The band gap in thulium vanadate (TmVO4) amounts to around 3.7 eV. LaTmS3 possesses a band gap of about 1.6 eV.